cobalt monogermanide (CoGe)
Band gap: 0 eV

cobalt
Band gap: 0 eV